Li2TiTeO6 has a gap of around 3.67 eV.

With a gap of 1.1 eV, EuGa2Te4 is a semiconductor.

With a gap of about 1.2 eV, ZnGaTe2 is a semiconductor.

The valence and conduction bands of ZnSe0.91Te0.09 are separated by approximately 2.42 eV.

Ga2SeTe2 is a semiconductor with a gap of about 1.27 eV.

Cd(InTe2)2 is characterized by a gap of 1.15 eV.